HfNi₂Al is metallic, so its band gap is 0 eV. Yb₂AlSi₂ is a metal (E_g = 0 eV). The band gap of LuAl₃ is 0 eV, as it is metallic. PdAuScAl is metallic, so its band gap is 0 eV.